Values from experiment

As measured, CaLaGaO4 (I4/mmm) is found to have a unit cell of a = 3.816 Å, c = 12.343 Å.

MoH6C3N2O6 (P21/m, 173 K) was studied experimentally, and its unit cell equals 10.82 Å³ per atom.

As measured, KRb2CrF6 (Fm-3m) is found to have a unit cell of a = 8.817 Å, 17.14 Å³ per atom.

CrCl3 (R-3, rhombohedral layered, hexagonal setting, 225 K) was studied experimentally, and its unit cell equals a = 5.942 Å, c = 17.333 Å.

As measured, Nd2Zn17 (R-3m) is found to have a unit cell of a = 9.05 Å, c = 13.233 Å, 16.47 Å³ per atom.

As measured, Pb0.9975Cr0.0025Se (Fm-3m) is found to have a unit cell of a = 6.126 Å.

OsOF5 (Pna21, 133 K) was studied experimentally, and its unit cell equals a = 9.234 Å, b = 4.929 Å, c = 8.482 Å, 13.79 Å³ per atom.

As measured, C5H8I2N2S2 (P21/c) is found to have a unit cell of b = 22.212 Å.

Li4Ca2Mg(SiN3)2 (C2/m, 293 K) was studied experimentally, and its unit cell equals a = 5.906 Å, b = 9.817 Å, c = 5.611 Å.

HgH4C4N2Cl2 (C2/m, 293 K) was studied experimentally, and its unit cell equals 13.67 Å³ per atom.

BaCrF5 (P212121, powder) was studied experimentally, and its unit cell equals b = 5.711 Å.

As measured, C9H21N5O11P2 (P-1, 294 K) is found to have a unit cell of 9.10 Å³ per atom.

NiS2 (Pa-3, 135 K) was studied experimentally, and its unit cell equals a = 5.676 Å, 15.24 Å³ per atom.

LiMn2O4 (Fd-3m) was studied experimentally, and its unit cell equals a = 8.245 Å, 10.01 Å³ per atom.

As measured, TbH6C6SNO8 (P21/c, 293 K) is found to have a unit cell of 10.44 Å³ per atom.

Cs2SnAu2S4 (Fddd) was studied experimentally, and its unit cell equals a = 6.143 Å, b = 14.296 Å, c = 24.578 Å, 29.98 Å³ per atom.

As measured, Hf1.95V0.06Ge0.99 (I4/mcm) is found to have a unit cell of a = 6.589 Å, c = 5.303 Å.

As measured, Cr3Co3Ni3Pd (Fm-3m) is found to have a unit cell of a = 3.609 Å.

As measured, Ti0.3Zr0.7Co (Pm-3m) is found to have a unit cell of a = 3.14 Å.

CaAlF5 (C2/c) was studied experimentally, and its unit cell equals 13.09 Å³ per atom.

Hg12SbBrCl2O6 (P3) was studied experimentally, and its unit cell equals a = 13.56 Å, c = 10.004 Å, 24.14 Å³ per atom.

As measured, YNiBi (F-43m, polycrystal) is found to have a unit cell of a = 6.412 Å.

Co2Sn3Te3 (R-3, powder, 295 K) was studied experimentally, and its unit cell equals a = 12.909 Å, c = 15.786 Å.

As measured, ScSi7Ir3 (R-3c) is found to have a unit cell of a = 7.501 Å, c = 19.909 Å, 14.70 Å³ per atom.

As measured, CaMgC2O6 (R-3) is found to have a unit cell of a = 4.806 Å, c = 16.006 Å, 10.67 Å³ per atom.

RbVBr3 (P63cm) was studied experimentally, and its unit cell equals a = 12.746 Å, c = 6.248 Å, 29.30 Å³ per atom.

LaPdSi3 (I4mm, powder, tetragonal BaNiSn3-type, 300 K) was studied experimentally, and its unit cell equals a = 4.354 Å, c = 9.664 Å.

As measured, SrLi3AlO4 (P-1, triclinic ordered variant of UCr4C4 type, 296 K) is found to have a unit cell of a = 5.752 Å, b = 7.327 Å, c = 9.72 Å.

As measured, CeB2ClO4 (P-1) is found to have a unit cell of 13.26 Å³ per atom.

As measured, CeAsO4 (I41/a, powder) is found to have a unit cell of c = 11.754 Å.

C11H11NO5Sr (P31, 293 K) was studied experimentally, and its unit cell equals a = 10.62 Å, c = 9.842 Å, 11.05 Å³ per atom.

As measured, Cu2P8Se3Br2 (Pbcm) is found to have a unit cell of a = 8.761 Å, b = 11.957 Å, c = 13.858 Å, 24.20 Å³ per atom.